Measured properties

According to lab measurements, TiPbO3 (P4mm, along c) has an electric polarisation of 75 μC/cm².